KEuGeS4 is known to have a forbidden gap of 1.71 eV. Potassium iodide (KI) is known to have a forbidden gap of 6.2 eV. KGaGeSe4 is a semiconductor. Its forbidden gap is approximately 2.32 eV. KGd(WO4)2 is known to have a forbidden gap of 4.3 eV. K4GeSe4 possesses a forbidden gap of 2.46 eV. KSr4B3O9's forbidden gap is approximately 3.91 eV. K2TiCu2S4's forbidden gap is about 2.04 eV. Take the forbidden gap of KAg3Se2 to be 1.0 eV. The valence and conduction bands of KAgCdS2 are separated by 1.92 eV. Eg(K2CsSb) = 1.0 eV.